Consider GaP0.2As0.8, which has a bandgap of approximately 1.65 eV. For digallium tritelluride, $E_g$ = 1.1 eV. The valence and conduction bands of Ga0.938In0.062As0.059Sb0.941 are separated by 0.64 eV. The bandgap of Ga0.997B0.003Se is 1.96 eV.